Forbidden gap
- Sn2P2Se6: 1.73 eV
- K4GeP4S12: 3.0 eV
- CeCd3P3: 0.75 eV
- CdSnP2: 1.17 eV
- Cd3PCl3: 2.7 eV
- Mg3Pb3TeP2O14: 4.96 eV
- V2PO5: 0.48 eV
- AlP: 2.45 eV
- Te2P2O9: 4.3 eV
- LaCd3P3: 0.73 eV